SiH0.8O0.1Cl0.1 has a band gap of about 2.53 eV. GdRh2Si2 is metallic, so its band gap is 0 eV. SmPt2Si2 is a metal (E_g = 0 eV). Si0.096Ge0.882Sn0.022 is a semiconductor. Its band gap is around 0.74 eV. How wide is the band gap in Ca5(PO4)2(SiO4)? It's about 5.16 eV. W5SiB2 is a metal (E_g = 0 eV).